The bandgap is 2.95 eV for Na₂Te₃Mo₃O₁₆, 1.4 eV for MoWS₄, 3.4 eV for gallium(III) nitride (GaN) and 1.55 eV for tin(IV) nitride.